BaTiO3 (P4mm): Slope dTc/dP (approximate) of the ferroelectric Curie temperature (tetragonal to cubic, 403 K at ambient pressure) of BaTiO3 with hydrostatic pressure below 200 MPa; negative means pressure lowers Tc | experimental | value -0.05 K/MPa